K2BaSnS4
Band-gap energy: 3.09 eV

potassium chloride
Band-gap energy: 8.5 eV

K2Cu2GeS4
Band-gap energy: 2.3 eV

K2ZnSn2Se6
Band-gap energy: 1.71 eV

K2ZnSe2
Band-gap energy: 3.4 eV

K2ZnS2
Band-gap energy: 3.9 eV